When YTaO4 (P2/c, powder) is measured, the unit cell is c = 5.295 Å.
Researchers measured Nd2Ti2O7 (P21, ceramic, monoclinic layered perovskite) and found that its unit cell is a = 7.675 Å, b = 5.466 Å, c = 13.005 Å.
Researchers measured MnV2O6 (C2/m, powder) and found that its unit cell is a = 9.301 Å, b = 3.532 Å, c = 6.752 Å.
Researchers measured ErSF (P63/mmc, powder) and found that its unit cell is a = 4.026 Å, c = 16.464 Å.
Researchers measured BaSi2 (P6/mmm) and found that its unit cell is a = 4.39 Å, c = 4.83 Å, 26.87 Å³ per atom.
Researchers measured Y3Ga5O12 (Ia-3d) and found that its unit cell is a = 12.273 Å, 11.55 Å³ per atom.
Researchers measured C7H8N2O4S (P-1, 299 K) and found that its unit cell is 10.25 Å³ per atom.
When Fe2AgS3 (Cmce) is measured, the unit cell is a = 11.639 Å, b = 6.615 Å, c = 12.693 Å, 20.36 Å³ per atom.